The band gap is 2.62 eV for Rb₃Bi₂Br₉, 0 eV for Bi₂Rb, 1.0 eV for Rb₃Sb, 0 eV for Rb, 0 eV for Rb₃Cu₈S₆ and 0 eV for VRe₃.